Table 8. Energy gap of some solids
Material	$E_g$ (eV)
BaIn2Se4	2.62
Ba4Ga4SnSe12	2.16
Cs6Sn2Se4(PSe5)2	2.09
BiCuSeO	0.8